Measured properties

- Ga6Te10Pb (P3121, polycrystal, 98% dense, 298 K): Poisson's ratio (measured) 0.22
- Ti (P63/mmc): Poisson's ratio (measured) 0.319
- Al2O3 (R-3c): Poisson's ratio (measured) 0.23
- TaSi2 (P6422, 295 K): Poisson's ratio (measured) 0.19
- Mg0.982Mn0.018O2H2 (P-3m1): Poisson's ratio (measured) 0.17
- BaSnO3 (Pm-3m, polycrystal, 95% dense): Poisson's ratio (measured) 0.221
- AuSn (P63/mmc, hexagonal): Poisson's ratio (measured) 0.3
- Y2Si2O7 (C2/m): Poisson's ratio (measured) 0.32
- TiC (Fm-3m): Poisson's ratio (measured) 0.19
- Lu2O3 (Ia-3, polycrystal, 95.7% dense, 293 K): Poisson's ratio (measured) 0.287
- BN (F-43m): Poisson's ratio (measured) 0.12